For CsOs2O6, the band gap is zero. CsPbBr1.5Cl1.5 has a 2.72 eV band gap. What is the band gap of CsBi2? It has none, as it is a metal. Take the band gap of CsBr to be 7.3 eV. With a band gap of 2.47 eV, Cs3Bi1.2Sb0.8Br9 is a semiconductor. The conduction band of CsCdDySe3 lies approximately 2.57 eV above its valence band.